Forbidden gap
- Sr(SbO3)2: 5.0 eV
- K6Sb12O18(SbS3)2: 2.25 eV
- LaSb2: 0 eV
- Sr3SbN: 1.15 eV
- Ba2As1.25Sb0.75S5: 1.82 eV
- Ga0.938In0.062As0.059Sb0.941: 0.64 eV